C4H4N6O5 is a semiconductor whose band gap is 2.45 eV. For MgSn(OH)6, the band gap is about 4.09 eV.